Table 6. Energy gap of some solids
Material	$E_g$ (eV)
Zn0.88Mn0.12Te	2.32
Na₂ZnSnS₄	3.1